Gap
- Pb2VO2(SeO3)2Cl: 2.41 eV
- LuMo6Se8: 0 eV
- ZnSe0.5Te0.5: 2.3 eV
- CsCu5Se3: 1.4 eV
- Cs2FeP2Se6: 2.02 eV
- NaSbSe2: 1.3 eV